The conduction band of triniobium octachloride (Nb3Cl8) lies 1.12 eV above its valence band.

Niobium disilicide is a metal (E_g = 0 eV).

The valence and conduction bands of bismuth titanium niobate are separated by 3.1 eV.

E_g(holmium niobate (HoNbO4)) = 4.93 eV.

It takes 3.71 eV to lift an electron across the band gap of lithium triniobate (LiNb3O8).

The band gap of NbMg2 is 0 eV, as it is metallic.

How wide is the band gap in niobium dioxide? It's 0.88 eV.

LaNb3O9 (E_g = 3.22 eV) is a wide-gap material.

Nb5Ge3 has no band gap: it is a metal.

Barium metaniobate is a wide-gap material with a band gap of 3.77 eV.